The valence and conduction bands of MgY2S4 are separated by approximately 2.38 eV. Another example is lithium magnesium germanate (Li2MgGeO4), with a band gap of 5.47 eV. For magnesium metasilicate, Eg = 8.8 eV. How wide is the band gap in Cu2MgSn3S8? It's around 1.65 eV.